SnCl₂ is known to have a band gap of 3.9 eV.

How wide is the band gap in SnO₂? It's around 3.6 eV.

TlGaSn₂Se₆ has a 1.86 eV band gap.

ZnSnO₃ possesses a band gap of approximately 3.5 eV.

For SmTaO₄, Eg = 3.68 eV.

Sm is metallic, so its band gap is 0 eV.

It takes 5.0 eV to lift an electron across the band gap of Sm₂O₃.

SmFeO₃ has a band gap of about 2.06 eV.

Sm₂Te₃ is characterized by a band gap of 0.7 eV.

What is the band gap of Sm₂Ti₂O₇? It is 3.5 eV.